The band gap in K0.8Ti1.73Li0.27O4 amounts to approximately 3.79 eV.

The accepted value for the band gap of K4GeSe4 is 2.46 eV.

K7NbAs4 is characterized by a band gap of 1.8 eV.

KPAuSe3 is a semiconductor. Its band gap is approximately 1.93 eV.

The valence and conduction bands of KGaSnS4 are separated by about 2.1 eV.

KCuCe2S6 has a wider band gap (1.8 eV) than KAg3Se2 (1.0 eV).

KZrCuSe3 is a semiconductor with a band gap of 0.9 eV.

KSbS2 has a band gap of 1.67 eV.

The conduction band of K2Sn2S8 lies 2.16 eV above its valence band.